What is the band gap of silver(I) oxide? It is 1.2 eV.

Ce₂TeO₂'s band gap is about 2.1 eV.

La(OH)SO₄ (Eg = 5.18 eV) is an insulator.

KZn₂BO₃Cl₂ exhibits a band gap of about 6.39 eV.

Calcium ferrite (CaFe₂O₄) is characterized by a band gap of about 1.9 eV.

The accepted value for the band gap of Rh₂O₃ (I) is 1.4 eV.

LiH₃(SeO₃)₂ exhibits a band gap of 4.9 eV.

For rubidium metavanadate (RbVO₃), Eg = 3.1 eV.

Another example is lanthanum orthoniobate (LaNbO₄), with a band gap of approximately 4.35 eV.

The valence and conduction bands of Bi(BO₂)₃ are separated by around 4.55 eV.